Reported measurements

In the laboratory, Na3AuS2 (R-3c, at 4.2 K, by Mössbauer spectroscopy, for Au) shows a quadrupole splitting of 7.7 mm/s.
According to lab measurements, Li5Sn2 (R-3m, at room temperature, by Mössbauer spectroscopy, for Sn) has a quadrupole splitting of 0.69 mm/s.
In the laboratory, LiFeP (P4/nmm, at 4.2 K, by Mössbauer spectroscopy, on a powder, for Fe) shows a quadrupole splitting of 0.119 mm/s.
In the laboratory, FeCO3 (R-3c, at room temperature, by Mössbauer spectroscopy, on a natural mineral sample, for Fe) shows a quadrupole splitting of 1.83 mm/s.
According to lab measurements, CaSiSnO5 (C2/c, by Mössbauer spectroscopy, for Sn) has a quadrupole splitting of 1.32 mm/s.
In the laboratory, FeGa3 (P42/mnm, at room temperature, by Mössbauer spectroscopy, on a powder, for Fe) shows a quadrupole splitting of 0.31 mm/s.
According to lab measurements, Ba2ScO3FeAs (P4/nmm, at 4.2 K, by Mössbauer spectroscopy, on a polycrystal, for Fe) has a quadrupole splitting of 0.2 mm/s.
In the laboratory, FeBW (Pnma, at 293 K, by Mössbauer spectroscopy, on a powder, for Fe) shows a quadrupole splitting of 0.27 mm/s.
According to lab measurements, FeS2 (Pnnm, at 298 K, by Mössbauer spectroscopy, on powders, for Fe) has a quadrupole splitting of 0.503 mm/s.
In the laboratory, Sr3Sc2O5Fe2As2 (I4/mmm, at 298 K, by Mössbauer spectroscopy, on a polycrystal, for Fe) shows a quadrupole splitting of 0.19 mm/s.
According to lab measurements, SnO (P4/nmm, at room temperature, by Mössbauer spectroscopy, on a bulk sample, for Sn) has a quadrupole splitting of 1.34 mm/s.
In the laboratory, FeCr2O4 (Fd-3m, at 298 K, by Mössbauer spectroscopy, on a powder, for Fe) shows a quadrupole splitting of 0 mm/s.
According to lab measurements, FeS2 (Pa-3, at 298 K, by Mössbauer spectroscopy, on a powder, for Fe) has a quadrupole splitting of 0.609 mm/s.
In the laboratory, KAuC2N2 (R-3, by Mössbauer spectroscopy, for Au) shows a quadrupole splitting of 10.2 mm/s.